Experimental results

Experiment gives HfNiSn (F-43m, powder) a unit cell of a = 6.076 Å.
Experiment gives Ce2PdGa12 (P4/nbm, 293 K) a unit cell of a = 6.104 Å, c = 15.549 Å.
Experiments find that BaAl2Ge2O8 (C2/c) has a unit cell of 15.11 Å³ per atom.
Experiment gives Na5LiMo9O30 (Fdd2, 298 K) a unit cell of a = 7.193 Å, b = 37.159 Å, c = 17.925 Å, 13.31 Å³ per atom.